Reported measurements

composition	unit cell (measured)
Y1.54Eu0.4Zr0.06O3 (Ia-3, doped, cubic bixbyite)	a = 10.64 Å